## HgI (I4/mmm, 295 K): Relative frequency shift (1/ν)dν/dP of the Eg libration mode at 31 cm-1 of Hg2I2 per kbar of hydrostatic pressure, in the tetragonal phase below 9 kbar at room temperature (negative: softens on compression)
Measured results
value: -4.8 1e-3 1/kbar